DyOBr
Gap: 5.41 eV

MgDy2S4
Gap: 2.38 eV

dysprosium chromite
Gap: 3.28 eV

DyMo6Se8
Gap: 0 eV

Dy2Mo2O7
Gap: 0.17 eV

Cu3DyS3
Gap: 1.6 eV

CdDy2S4
Gap: 2.5 eV

Dy4Ti(SeO)4
Gap: 0.31 eV

RbEr2AsS7
Gap: 2.42 eV

erbium chromite
Gap: 3.28 eV